Pb₁₉As₂₆S₅₈ is a semiconductor whose band gap is 1.59 eV. CaGa₂S₄ ($E_g$ = 4.2 eV) is a wide-gap material. The band gap of BaS is 3.8 eV. Nb₃S₄ has no band gap: it is a metal.